The energy gap of SmTe is approximately 0.63 eV. Sm2Ti2O7 has a 3.5 eV energy gap. ZrRuSi is a metal (Eg = 0 eV). With an energy gap of about 1.36 eV, Cu2.07Zn1.06Ge0.86Si0.10Se4 is a semiconductor. What is the energy gap of LaRu2Si2? It has none, as it is a metal. Fe3Si is a metal (Eg = 0 eV).